Gap
- Ca₃SiO: 0.87 eV
- pentatungsten trisilicide: 0 eV